BaZrS₃ has a 1.81 eV band gap. The band gap is 3.1 eV in BS, against 2.23 eV in NaAsS₂. With a band gap of 1.53 eV, SnS0.8Se1.2 is a semiconductor.